Some typical values of the forbidden gap are 0 eV for LaSi₅, 2.28 eV for LaFS0.25Se0.75, 0 eV for LaRu₂P₂, 5.35 eV for lanthanum oxide bromide, 4.82 eV for lanthanum oxyiodide and 0 eV for LaCu₅.